Values from experiment

By experiment, one obtains for Be (P63/mmc, 298.15 K) a heat capacity of 16 J/(mol K). Measurements on MgTiO3 (R-3, 298.15 K) yield a heat capacity of 93 J/(mol K). Measurements on SrO (Fm-3m, 298.15 K) yield a heat capacity of 45 J/(mol K). By experiment, one obtains for MoO2 (P21/c, 298.15 K) a heat capacity of 56 J/(mol K). Measurements on KBrO3 (R3m, 298.15 K) yield a heat capacity of 105 J/(mol K). By experiment, one obtains for Sb (R-3m, 298.15 K) a heat capacity of 25 J/(mol K). Measurements on Sr (Fm-3m, 298.15 K) yield a heat capacity of 27 J/(mol K).